Sc3CoC4 is a metal (Eg = 0 eV). It takes about 2.58 eV to lift an electron across the band gap of C16H22Br6F2N2Sn. For VC0.5, the band gap is zero. The band gap of Y2C2Cl2 is 0 eV, as it is metallic. LiC12 is metallic, so its band gap is 0 eV. The band gap in C (diamond) amounts to 5.47 eV. For boron carbide, Eg = 2.09 eV. SiC (α) is a semiconductor. Its band gap is around 3.0 eV. Nb2CCl2 is a metal, with no band gap. Cerium sesquicarbide (Ce2C3) is a metal, with no band gap.